Ba2Mo15Se19 is a metal, with no band gap.

With a band gap of approximately 3.69 eV, NaEr(MoO4)2 is a wide-gap material.

Consider NaBiMo1.5W0.5O8, which has a band gap of 3.13 eV.

Mo0.5Tc0.5 has no band gap: it is a metal.